## TlH6N3O12 (R-3)
Experimental results
unit cell: a = 11.821 Å, c = 10.889 Å, 9.98 Å³ per atom

## KLa(WO4)2 (I41/a, 300 K)
Experimental results
unit cell: c = 12.141 Å

## RbBr (Fm-3m)
Experimental results
unit cell: a = 6.855 Å, 40.27 Å³ per atom

## KNaV2O6 (C2/c, 296 K)
Experimental results
unit cell: 15.07 Å³ per atom

## K2NiP4H8O16 (P-1, 293 K)
Experimental results
unit cell: 11.48 Å³ per atom

## Ca2Co12P7 (P-6)
Experimental results
unit cell: a = 9.073 Å, c = 3.585 Å, 12.17 Å³ per atom

## AsS (P21/c, 293 K)
Experimental results
unit cell: 24.99 Å³ per atom

## Cs3ZnCl5 (I4/mcm, 292 K)
Experimental results
unit cell: a = 9.242 Å, c = 14.493 Å, 34.39 Å³ per atom

## CaSiO3 (P21/c)
Experimental results
unit cell: 13.09 Å³ per atom

## Co3Sn2S2 (R-3m, powder, shandite, hexagonal setting)
Experimental results
unit cell: c = 13.17 Å

## KBiP2Se6 (P21)
Experimental results
unit cell: 27.13 Å³ per atom

## TbCrO3 (Pnma, powder)
Experimental results
unit cell: a = 5.518 Å, b = 7.578 Å, c = 5.296 Å

## MnB4 (C2/m)
Experimental results
unit cell: 7.33 Å³ per atom

## MnPSe3 (R-3, powder)
Experimental results
unit cell: c = 20.051 Å

## AgCrP2S6 (P2/c, powder)
Experimental results
unit cell: a = 6.745 Å, b = 10.632 Å

## TlLuSe2 (R-3m, powder)
Experimental results
unit cell: a = 4.066 Å, c = 23.177 Å